Bi2Te1.584S1.416 is a narrow-gap material whose band gap is around 0.2 eV.

The valence and conduction bands of Bi4O7 are separated by around 1.82 eV.

For Hg4BiSe2Cl5, $E_g$ = 2.53 eV.

Tl3Bi3(PS4)4 has a 1.88 eV band gap.